Experimental results

C2N2Se3 (Pnma, 125 K) | experimental | unit cell a = 10.05 Å, b = 13.33 Å, c = 4.45 Å, 21.3 Å³ per atom
Li2H2SeO5 (P21) | experimental | unit cell a = 5.58 Å, b = 5.03 Å, c = 8.45 Å
K3PuP2S8 (P21/c) | experimental | unit cell 26.3 Å³ per atom
LiC6 (P6/mmm, powder) | experimental | unit cell a = 4.32 Å, c = 3.7 Å
Ti4Bi2O11 (C2/c) | experimental | unit cell 12.2 Å³ per atom
RbNb3VCl11 (Pnma, 293 K) | experimental | unit cell a = 12.77 Å, b = 6.81 Å, c = 17.18 Å, 23.4 Å³ per atom
CH6NSnBr3 (Pm-3m, film) | experimental | unit cell a = 5.9 Å
Li1.01Cu0.32Mn1.67O4 (Fd-3m) | experimental | unit cell a = 8.2 Å